Ga4SnSe7
Bandgap: 2.55 eV

NiPSe3
Bandgap: 1.2 eV

SrSe
Bandgap: 3.81 eV

Bi2Se3
Bandgap: 0.27 eV